Table 6. Band gap of some solids
Material	E_g (eV)
Cs2TiBr6	1.8
TlS	0.9
Tl2SiSe3	2.1
Tl2HgGeSe4	1.28